Dysprosium nickel borocarbide (DyNi2B2C) has no band gap: it is a metal.

What is the band gap of LaBrC? It has none, as it is a metal.